TlMo₆S₈
Band gap: 0 eV

Mo0.91W0.09Te2
Band gap: 0.98 eV

molybdenum diboride (MoB₂)
Band gap: 0 eV

molybdenum(IV) telluride
Band gap: 1.0 eV

Zn0.9Ge0.9Ga0.2N2
Band gap: 3.05 eV

tantalum heminitride
Band gap: 0 eV